Some typical values of the band gap are 3.7 eV for BaTeO3 (P21/m), 0 eV for Pd3Te, 4.3 eV for Te2P2O9, 3.59 eV for cadmium telluromolybdate, 0.22 eV for Cd0.2945Hg0.7055Te, 1.75 eV for Cd0.89Mn0.11Te, 2.1 eV for Ce2TeO2, 0.95 eV for copper indium ditelluride, 1.15 eV for Cd(InTe2)2 and 0.7 eV for germanium monotelluride.